Table 8. Bandgap of some solids
Material	$E_g$ (eV)
cerium orthovanadate (CeVO4)	1.8
DyV2BiO8	2.66